Cu₂MgSiS₄
Forbidden gap: 3.2 eV

Cu0.75Ag0.2InTe2
Forbidden gap: 0.93 eV